Bi2CrO6's bandgap is about 2.05 eV.

With a bandgap of approximately 0.84 eV, HgCr2Se4 is a semiconductor.

Sb1.97Cr0.03Te3 is a narrow-gap material with a bandgap of about 0.17 eV.

How wide is the bandgap in Co(SbO3)2? It's 1.82 eV.

EuCo2Si2 has no bandgap: it is a metal.

CoGa3 is a metallic conductor, and has no bandgap.

KCo2As2 is a metallic conductor, and has no bandgap.

How wide is the bandgap in LiCoPO4? It's around 4.6 eV.

What is the bandgap of CoSe2? It has none, as it is a metal.

CoHf2 is a metal, with no bandgap.